composition & method & value [memu/g] \\
\hline
Bi2Te3 (R-3m, nanostructure, 295 K): Room-temperature saturation magnetisation per gram of undoped liquid-exfoliated Bi2Te3 flakes (the powder is diamagnetic before exfoliation); the authors ascribe it, from calculations only, to Bi-on-Te antisites on the 6-fold site together with Te vacancies, whose amount was not measured & experiment & 15.83 \\